Table 2. Bandgap of some solids
Material	Eg (eV)
Cs₂HgSn₃S₈	2.72
Cs₃Bi₂Cl₉	3.28
Cs	0
Cs2NaLa0.995Ce0.005Br6	5.95
Cs2SnCl2.97Br3.03	3.59
CsCu₂Br₃	3.89
Cs₂BiAgBr₆	2.19
Cs₂TeI₆	1.5
CsMgCl₃	8.5
CsFe₂As₂	0